| Material | Band gap (eV) |
|---|---|
| AgMo₆Se₈ | 0 |
| BMo₂ | 0 |
| NaAl(MoO₄)₂ | 4.5 |
| LaMo₆Se₈ | 0 |
| AgMo₆S₈ | 0 |
| Mo₃Ru | 0 |
| K0.3MoO3 | 0.15 |
| InMo₆Se₈ | 0 |
| Fe₂Mo₃O₈ | 1.0 |
| MoP₂ | 0 |